Experimental results

In the laboratory, IrSi3As3 (Cm, powder, diffuse reflectance) shows a smallest direct gap of 1.6 eV.

In the laboratory, Cd0.6Zn0.4O (Fm-3m, film, Approximate intrinsic gap derived from the 3.0 eV optical gap of the degenerate film) shows a smallest direct gap of 2.7 eV.

In the laboratory, PbO (P4/nmm, optical absorption (van den Broek 1967), 300 K) shows a smallest direct gap of 2.8 eV.

In the laboratory, LiNbRu0.000044O3 (R3c, optical absorption, 295 K) shows a smallest direct gap of 3.9 eV.

According to lab measurements, SrSe (Fm-3m, optical spectra) has a smallest direct gap of 4.5 eV.

According to lab measurements, GaP (F-43m, E0 end point of the alloy series) has a smallest direct gap of 2.8 eV.

According to lab measurements, AlSb (F-43m) has a smallest direct gap of 2.3 eV.

According to lab measurements, Ga2O3 (R-3c, film, corundum (alpha), optical transmission and reflection) has a smallest direct gap of 5.3 eV.

In the laboratory, BiSeBr (Pnma, film, room-temperature photoluminescence peak) shows a smallest direct gap of 1.5 eV.

According to lab measurements, BN (P63/mmc, hexagonal layered, photocurrent excitation spectroscopy, 300 K) has a smallest direct gap of 6.4 eV.

In the laboratory, FeSi2 (Cmce, film, beta-FeSi2, reflectance and transmittance inversion, 10 K) shows a smallest direct gap of 0.9 eV.

In the laboratory, SrTiO3 (Pm-3m, film, perovskite, coherently strained, spectroscopic ellipsometry) shows a smallest direct gap of 3.8 eV.